| Material | Band-gap energy (eV) |
|---|---|
| disilver tungstate (Ag2WO4) | 3.21 |
| Ag5Pb2O6 | 0 |
| Ag1.5Cu1.5PS4 | 2.37 |
| disilver oxide (Ag2O) | 1.2 |